| Crystal | E_g (eV) |
|---|---|
| CoP₂ | 0.34 |
| LuGa₅Co | 0 |